{"formula": "Te2Pd (P-3m1, in the basal plane): Temperature slope d(rho)/dT of the in-plane resistivity of PdTe2 in its linear high-temperature range (about 200-300 K) under 2 GPa of quasi-hydrostatic pressure; pressure lowers it from 0.14 uOhm cm/K at ambient pressure", "source": "experimental", "value [uOhm cm/K]": 0.1}